compound, source, value [1e-3 1/GPa]
"Ga2S3 (Cc, powder, 295 K): Zero-pressure linear compressibility of the a axis under hydrostatic pressure, -(1/a) da/dP (Cc cell with a = 11.12 A, beta = 121.3 degrees; positive means it shortens)", measured, 9.05
"Ga2O3 (C2/m, nanostructure, 295 K): Linear compressibility of the a axis of 14 nm β-Ga2O3 nanocrystals under hydrostatic pressure at room temperature: fractional shortening per GPa (positive means the axis shrinks)", measured, 1.78
"GaCuO2 (R-3m): Linear compressibility of the hexagonal c axis, -(1/c)(dc/dP), under hydrostatic pressure; positive means the axis shortens", measured, 0.75
"Ga2S3 (Cc, powder, 295 K): Zero-pressure linear compressibility of the c axis under hydrostatic pressure, -(1/c) dc/dP (Cc cell with c = 7.01 A, beta = 121.3 degrees; positive means it shortens)", measured, 4.317
"GaAgO2 (R-3m, 3-layer polytype, powder, 295 K): Linear compressibility of the a axis of delafossite AgGaO2, -(1/a0) da/dP, under hydrostatic pressure from 1.7 to 9.7 GPa at room temperature (positive means a shrinks)", measured, 2.01
"ZnCO3 (R-3c, powder): Mean linear compressibility of the hexagonal c axis, -(Δc/c0)/ΔP, under hydrostatic pressure from 0 to about 8 GPa at room temperature; positive means that c shortens (first of two runs)", measured, 4.07
"CdCO3 (R-3c, powder, 295 K): Mean volume compressibility, -d(V/V0)/dP from a linear fit over 0 to 7.6 GPa at room temperature (positive means the cell shrinks under pressure); first of two runs, with V0 from the recovered sample", measured, 8.95
"Mg2SiO4 (Imma): Mean linear compressibility of the c axis (about 8.26 Å), -(1/c)dc/dP, under hydrostatic pressure from 0 to 10.12 GPa; positive means the axis shortens", measured, 2
"Al2SiO5 (P-1): Linear compressibility of the mean Al-O bond length in kyanite's Al1 octahedron, 0 to 4.56 GPa (positive means shortening under pressure)", measured, 1.39
"Mg2SiO4 (Pnma): Linear compressibility of forsterite along its middle axis (5.98 A; c in Pbnm, b in Pnma): fractional shortening per GPa of hydrostatic pressure, linear fit over 0-17.2 GPa at room temperature; positive means the axis shrinks", measured, 2.101
"ZnCO3 (R-3c, powder): Mean volume compressibility, -(ΔV/V0)/ΔP, from a linear fit under hydrostatic pressure from 0 to about 8 GPa at room temperature; positive means that the cell shrinks (second of two runs)", measured, 7.2
"Ga2O3 (C2/m, nanostructure): Linear compressibility of the a axis (12.23 A, C2/m) of free-standing 14 nm beta-Ga2O3 nanocrystals at room temperature: fractional shortening per GPa of hydrostatic pressure (positive = the axis shrinks)", measured, 1.78
"Ga2O3 (C2/m, nanostructure): Linear compressibility of the b axis (3.04 A, C2/m) of free-standing 14 nm beta-Ga2O3 nanocrystals at room temperature: fractional shortening per GPa of hydrostatic pressure (positive = the axis shrinks)", measured, 1.3
"Ga2O3 (C2/m, nanostructure, 295 K): Linear compressibility of the b axis of 14 nm β-Ga2O3 nanocrystals under hydrostatic pressure at room temperature: fractional shortening per GPa (positive means the axis shrinks)", measured, 1.3
"CdCO3 (R-3c, powder, 295 K): Mean linear compressibility of the hexagonal a axis, -d(a/a0)/dP, from 0 to 7.6 GPa at room temperature (positive means a shrinks under pressure; run 1, a0 taken from the recovered sample)", measured, 1.28
"CeRh2Si2 (I4/mmm, powder, along a, 295 K): linear compressibility along the a axis, -(1/a) da/dP", measured, 2.2